Experimental results

composition	unit cell (measured)
EuFe2(As0.88P0.12)2 (I4/mmm, tetragonal ThCr2Si2 type, 300 K)	a = 3.909 Å, c = 11.979 Å
PH11C3NO3 (P21/c, 183 K)	8.55 Å³ per atom
Fe1.01Te0.54Se0.46 (P4/nmm)	a = 3.798 Å, c = 6.05 Å
Mo2Ga2C (P63/mmc)	a = 3.033 Å, c = 18.081 Å
LaGaNi (P21/c)	20.64 Å³ per atom
Ti2.916Al1.044Ni0.04 (P63/mmc)	a = 5.797 Å, c = 4.657 Å
CdSe (P63mc, film)	a = 4.295 Å, c = 7.03 Å
NdTaO4 (P2/c)	a = 5.24 Å
BaNi2P2O8 (R-3)	a = 4.8 Å, c = 23.273 Å, 11.91 Å³ per atom
TmH9C5N2O8 (C2221, 296 K)	a = 6.638 Å, b = 18.295 Å, c = 8.406 Å, 10.21 Å³ per atom
SnTe (Fm-3m)	a = 6.313 Å
Sr2Co0.5Ta0.5O4 (I4/mmm)	a = 3.897 Å, c = 12.601 Å
ThTeO (P4/nmm)	a = 4.128 Å, c = 7.558 Å, 21.47 Å³ per atom
WS2 (P63/mmc, powder, hexagonal 2H, 300 K)	a = 3.153 Å, c = 12.343 Å
La23Ni7Mg4 (P63mc)	a = 10.123 Å, c = 22.887 Å
CaCu3Cr4O12 (Im-3)	a = 7.253 Å